Li4CdGe2S7
Gap: 3.6 eV

Cd0.877Zn0.123Te
Gap: 1.58 eV

Cd(LuS2)2
Gap: 2.5 eV

CdGa2Se4
Gap: 2.43 eV

CdGa2S4
Gap: 3.44 eV

Cd0.2595Hg0.7405Te
Gap: 0.16 eV

Cd0.9Zn0.1Te
Gap: 1.57 eV

LiCdP
Gap: 1.3 eV

Zn0.83Cd0.17Se
Gap: 2.49 eV

CdS (wurtzite)
Gap: 2.42 eV